Reported measurements

## La1.7Ca0.3NiO4 (I4/mmm, ceramic, tetragonal K2NiF4-type, 313 to 573 K)
Measured results
linear thermal expansion coefficient: 13 10⁻⁶/K

## Na2O2 (P-62m, powder, 295 to 673 K)
Measured results
linear thermal expansion coefficient: 29.9 10⁻⁶/K

## Ni (Fm-3m, at 300 K)
Measured results
linear thermal expansion coefficient: 13 10⁻⁶/K

## TmAl2.997Cr0.003B4O12 (R32, doped, huntite, 300 to 1073 K)
Measured results
linear thermal expansion coefficient: 6.44 10⁻⁶/K

## LuBO3 (R-3c, powder, along c, 293 K)
Measured results
linear thermal expansion coefficient: 11.69 10⁻⁶/K

## KYb(WO4)2 (C2/c, powder, along c, 298 to 773 K)
Measured results
linear thermal expansion coefficient: 16.3 10⁻⁶/K

## KYb(WO4)2 (C2/c, powder, along b, 298 to 773 K)
Measured results
linear thermal expansion coefficient: 2.6 10⁻⁶/K

## Ti2SC (P63/mmc, polycrystal, 298 to 1473 K)
Measured results
linear thermal expansion coefficient: 9.3 10⁻⁶/K

## Ca0.147Sr0.853CO3 (Pnma, 300 to 586 K)
Measured results
linear thermal expansion coefficient: 23.7 10⁻⁶/K

## UCoAl (P-62m, in the basal plane, 300 K)
Measured results
linear thermal expansion coefficient: 17 10⁻⁶/K

## BaWO4 (I41/a, in the basal plane, 303.15 to 1423.15 K)
Measured results
linear thermal expansion coefficient: 10.95 10⁻⁶/K

## HgI (I4/mmm, in the basal plane, 300 to 450 K)
Measured results
linear thermal expansion coefficient: 59.8 10⁻⁶/K